For K2BaSnS4, the band gap is about 3.09 eV. Potassium chlorate(V) has a 8.0 eV band gap.